| Material | Band gap (eV) |
|---|---|
| Zr2.86N3.52O0.48 | 1.75 |
| C4H10N2O4 | 5.1 |